Reported measurements

## SrAl2 (Fd-3m)
Measured results
unit cell: a = 8.32 Å

## SrZrO3 (Pnma)
Measured results
unit cell: a = 5.82 Å, b = 8.2 Å, c = 5.8 Å

## DyAlFe2 (P63/mmc)
Measured results
unit cell: a = 5.21 Å, c = 16.69 Å

## GdAgAs2 (Pnma, powder)
Measured results
unit cell: c = 3.99 Å

## EuSi2Ir2 (I4/mmm)
Measured results
unit cell: a = 4.07 Å, c = 10.11 Å, 16.8 Å³ per atom

## La2Si2O7 (P-1)
Measured results
unit cell: a = 6.81 Å, b = 6.87 Å, c = 12.5 Å

## Ce2Si3Ni (P6/mmm)
Measured results
unit cell: a = 4.04 Å

## Zr2SnC (P63/mmc, powder)
Measured results
unit cell: c = 14.57 Å

## BeH8N2F4 (Pna21, 163 K)
Measured results
unit cell: a = 15.02 Å, b = 5.88 Å, c = 10.42 Å, 7.7 Å³ per atom

## CsNaNbOF5 (Pbcn, 153 K)
Measured results
unit cell: a = 8.32 Å, b = 13.32 Å, c = 11.13 Å, 17.1 Å³ per atom

## Ca0.70Y0.30F2.30 (Fm-3m, 293 K)
Measured results
unit cell: a = 5.52 Å

## ScCuCa0.03O2 (R-3m)
Measured results
unit cell: a = 3.22 Å, c = 17.11 Å

## Ca4Bi6O13 (Amm2, powder)
Measured results
unit cell: b = 17.38 Å

## ZnMoO4 (P2/c, 293 K)
Measured results
unit cell: a = 4.7 Å, b = 5.74 Å, c = 4.9 Å

## C9H4BN2S2 (P-1, 173 K)
Measured results
unit cell: 13.1 Å³ per atom

## YSe (Fm-3m)
Measured results
unit cell: a = 5.75 Å, 23.8 Å³ per atom

## PrAgAs2 (Pnma, powder)
Measured results
unit cell: b = 4.02 Å

## PbO (Pbcm)
Measured results
unit cell: a = 5.89 Å, b = 5.49 Å, c = 4.78 Å, 19.3 Å³ per atom

## CeAl2 (Fd-3m)
Measured results
unit cell: a = 8.07 Å

## CsNpS2O8 (P21/c, 296 K)
Measured results
unit cell: 15.3 Å³ per atom

## NbAgH4C4N2OF4 (Cmce, 296 K)
Measured results
unit cell: a = 14.3 Å, b = 7.82 Å, c = 15.01 Å, 12.3 Å³ per atom

## NiPt3Rh (Fm-3m)
Measured results
unit cell: a = 3.83 Å

## P2HNF4 (P21/c)
Measured results
unit cell: 15.3 Å³ per atom

## Co3Sn0.4In1.6S2 (R-3m)
Measured results
unit cell: a = 5.32 Å, c = 13.6 Å

## ThIrSi (I41md, polycrystal)
Measured results
unit cell: a = 4.14 Å, c = 14.27 Å

## CrC5SO7 (Pna21)
Measured results
unit cell: a = 12.45 Å, b = 6.58 Å, c = 21.77 Å, 15.9 Å³ per atom

## C21H35NS2 (P-1, 200 K)
Measured results
unit cell: 8.9 Å³ per atom

## HC4Br2NO2 (P21/c, 298 K)
Measured results
unit cell: 15.9 Å³ per atom

## BiSBr0.6Cl0.4 (Pnma)
Measured results
unit cell: a = 8.04 Å, b = 4.04 Å, c = 9.85 Å

## Li2MnSiO4 (Pmn21, 295 K)
Measured results
unit cell: a = 6.31 Å, b = 5.37 Å, c = 4.97 Å, 10.5 Å³ per atom

## ZrC0.96 (Fm-3m)
Measured results
unit cell: a = 4.7 Å

## Na2ZnH8S2O12 (P21/c, 170 K)
Measured results
unit cell: 9.9 Å³ per atom